CdP2's band gap is about 2.02 eV.

LaNi2P2 is a metal, with no band gap.

La6Ni6P17 is a metallic conductor, and has no band gap.

ZnSnP14 has a 1.6 eV band gap.

CdSnP2 ($E_g$ = 1.17 eV) is a semiconductor.

SnP2S6 possesses a band gap of about 2.3 eV.

FeP2 is a narrow-gap material. Its band gap is about 0.37 eV.

How wide is the band gap in RuPAs? It's around 0.8 eV.

How wide is the band gap in Ag6Ge10P12? It's 0.76 eV.

The band gap of CdSiP2 is around 2.2 eV.